[experimental] Ni (Fm-3m, roughly, in size, the intrinsic part, magnetised along [001], at 5 K, by Hall measurements at varied thickness, on films of 6 to 30 nm): anomalous hall conductivity = 1100 S/cm
[experimental] PrAlGe (I41md, in size, with the magnetisation along c, at 2 K, from the Hall resistivity, on a single crystal): anomalous hall conductivity = 367 S/cm